composition, source, value [K]
"Mg(MnSn)6 (P6/mmm, polycrystal): Temperature of the first-order transition from ferromagnetic (above) to helimagnetic (below) order in MgMn6Ge6, that is MgMn6Sn6 with all Sn replaced by Ge (x = 1)", experimental, 235
"DyInPd2 (Fm-3m): Néel temperature (antiferromagnetic order of the Dy moments) of the Heusler compound DyPd2Pb, the x = 1 end member of DyPd2In(1-x)Pb(x), with all In replaced by Pb", experimental, 2.4
"Te2Pd (P-3m1): Superconducting transition temperature of PdTe2 at its maximum against hydrostatic pressure, near 0.91 GPa (up from 1.64 K at ambient pressure)", experimental, 1.91
"Al(FeB)2 (Cmmm): Antiferromagnetic Neel temperature with Mn on 65% of the Fe sites, where ferromagnetism has vanished", experimental, 385
"BaTiO3 (Pm-3m): Ferroelectric Curie temperature (cubic paraelectric above, tetragonal ferroelectric below) of Ba1-xCaxTiO3 with x = 0.20 of the Ba replaced by Ca", experimental, 395.8
"La(CoP)2 (I4/mmm, powder): Curie temperature of LaCo2P2, below which the Co moments order ferromagnetically (parallel)", experimental, 132
"SrFeO3 (Pm-3m, polycrystal): Approximate onset temperature of helical antiferromagnetic order in cubic Sr1-xLaxFeO3, which stays almost constant as the La fraction x rises from 0 to about 0.1", experimental, 130
"Co (Fm-3m, film): Ferromagnetic Curie temperature of a metastable fcc Co-Cu solid solution with 65% Cu", experimental, 580
"LaMnSi (P4/nmm): Néel temperature of LaMnSi, below which the Mn spins order as a C-type antiferromagnet (neighbours antiparallel within each (001) Mn plane, parallel from one plane to the next, moments along c)", experimental, 295
"ZrTe2 (P-3m1): Superconducting transition temperature of ZrTe1.85Se0.15 (7.5% of Te replaced by Se), the top of the superconducting dome; pure ZrTe2 does not superconduct down to 1.8 K", experimental, 4.8
"Eu(CdSb)2 (P-3m1): Néel temperature (A-type antiferromagnetic order) of bulk EuCd2Sb2 crystals, the thick-limit reference for a 59-layer (0001) film that orders at 7.2 K", experimental, 7.4
"CuGeO3 (Pmma): Spin-Peierls (chain dimerisation) transition temperature with 0.85% of the Cu replaced by Ni, down from 14.25 K in the undoped crystal", experimental, 12.55
CaSi2 (R-3m): Superconducting transition temperature at ambient pressure of CaSi2 in the tetragonal alpha-ThSi2-type (I41/amd) structure; the ordinary R-3m form does not superconduct at ambient pressure, experimental, 1.56
"Fe3Ge (P63/mmc, polycrystal): Spin-reorientation temperature (easy-plane ferromagnet below, moments along c above) of hexagonal Fe3.3Ge with 3.3% of the Fe replaced by Cr, down from 383 K without Cr", experimental, 339
"SrSnO3 (Pm-3m, powder): Temperature of the octahedral-tilt ordering transition in bulk SrSnO3: cubic Pm-3m is stable above it and tetragonal I4/mcm below it, down to 1062 K", experimental, 1295
"YVO3 (Pnma): Temperature of the first-order transition in YVO3 between G-type antiferromagnetic order (below) and C-type antiferromagnetic order (above), accompanied by a change of orbital order", experimental, 77